Measured properties

composition, source, magnetic anisotropy constant [MJ/m³]
"Mn5Ge3 (P63/mcm, at 50 K, from the approach to saturation, on a powder)", experimental, 0.4